Experimental results

compound, source, direction of the moments
"La(MnGe)2 (I4/mmm, at 28 K, by neutron diffraction, on a powder)", experimental, on a cone at 59° to c
"Fe2O3 (R-3c, below the Morin transition at about 260 K)", experimental, along c